| composition | value [bar], measured |
|---|---|
| RbCl (Fm-3m): Pressure constant A of the Simon equation P - P0 = A[(T/T0)^c - 1] fitted to the measured melting curve of rocksalt RbCl from 1 bar to about 7.8 kbar, with P0 = 1 bar, T0 = 993.45 K and c = 5.02; the melting point rises with hydrostatic pressure | 8122 |